The conduction band of Sr2ScO3CuSe lies 2.95 eV above its valence band.

The valence and conduction bands of Na8Mn2(Ge2Se6)2 are separated by approximately 1.95 eV.

With an energy gap of 0.23 eV, AgFeSe2 is a narrow-gap material.

It takes approximately 1.19 eV to lift an electron across the energy gap of Cu2ZnSnS0.92Se3.08.

It takes 0.17 eV to lift an electron across the energy gap of GaV4Se8.

Sn2SbS1.8Se0.2I3's energy gap is 1.6 eV.